The bandgap is 2.02 eV for Ni0.5Zn0.5Fe2O4, 4.6 eV for distrontium stannate (Sr2SnO4), 2.69 eV for PbVO2(SeO3)F, 2.29 eV for nickel orthovanadate (Ni3V2O8), 1.41 eV for gadolinium cuprate (Gd2CuO4), 3.03 eV for Bi2ZnOB2O6, 2.05 eV for KAl0.33Te1.67O6, 4.5 eV for BaZr0.8Sn0.2O3, 0.32 eV for Y4Ti(SeO)4 and 3.5 eV for Sr2MnGe2O7.